Values from experiment

formula, source, formation enthalpy [kJ/mol]
"Ni3S2 (R32, 298.15 K)", experimental, -216